Some typical values of the bandgap are 2.6 eV for sodium bismuthate(V) (NaBiO₃) and 1.37 eV for Na₃InP₂.